{"formula": "Ti2Ni (Fd-3m, polycrystal): Solubility limit of Sn in Ti2Ni at 950 °C in equilibrium with Ti3Sn and the Ti solid solution, as Sn's share of all atoms (the phase measures Ti66.3Ni33.1Sn0.6; Sn's site was not determined)", "source": "measured", "value [at%]": 0.6}
{"formula": "Ti2Ni (Fd-3m, polycrystal): Solubility limit of Sn in Ti2Ni at 950 °C in equilibrium with TiNi and Ti3Sn, as Sn's share of all atoms (the phase measures Ti65.4Ni33.6Sn1.0; Sn's site was not determined)", "source": "measured", "value [at%]": 1}